The band gap in BiB₂O₄(OH) amounts to 4.28 eV.

How wide is the band gap in CuBS₂? It's about 3.61 eV.

Take the band gap of B₆Si to be 0.5 eV.

Boron thiophosphate (BPS₄) exhibits a band gap of around 3.3 eV.